| composition | unit cell, measured |
|---|---|
| Cs2NaYCl6 (Fm-3m, powder) | a = 10.732 Å |